| Material | Band gap (eV) |
|---|---|
| NbS2Cl2 | 1.89 |
| cesium nonachlorodibismuthate (Cs3Bi2Cl9) | 3.28 |